For iron diselenide (FeSe2), E_g = 0.9 eV. CsHgYSe3 has a wider band gap (2.54 eV) than ZnSe0.5Te0.5 (2.3 eV). The valence and conduction bands of RbAgSe4 are separated by 1.58 eV. Zn0.12Mn0.88Ga2Se4 is characterized by a band gap of 2.65 eV. The band gap of CuGa0.75In0.25Se2 is 1.46 eV. Consider Ag2SnSe3, which has a band gap of 0.81 eV. Take the band gap of Ag0.5Ga0.5Ge0.5Se2 to be 1.86 eV. With a band gap of 1.78 eV, GaTe0.6Se0.4 is a semiconductor. AgMo6Se8 has no band gap: it is a metal.